Al2O3 (sapphire)
Gap: 9.0 eV

YNbO4
Gap: 4.4 eV

CoTiO3
Gap: 2.25 eV

Ca3Ti2O7
Gap: 3.94 eV

Bi2OS2
Gap: 0.99 eV

LaMnO3
Gap: 1.1 eV

TiOF2
Gap: 2.97 eV

FeCr2O4
Gap: 2.5 eV

AgBiSeO
Gap: 0.95 eV

CaNbO2N
Gap: 2.0 eV